Some typical values of the bandgap are 1.34 eV for Ho4O4Se3, 0 eV for holmium monobismuthide, 3.03 eV for Ho3GaS6 and 0 eV for HoMo6S8.